RuSi is a narrow-gap material. Its energy gap is about 0.26 eV. The energy gap in RuTe₂ amounts to around 0.25 eV. The energy gap in RuS1.96 amounts to 1.38 eV. For RuS1.92, Eg = 1.29 eV. URu₄B₄ is metallic, so its energy gap is 0 eV. Consider RuP₄, which has an energy gap of about 0.38 eV.